What is the forbidden gap of EuAu5? It has none, as it is a metal.

What is the forbidden gap of NdAl4Ge2Au? It has none, as it is a metal.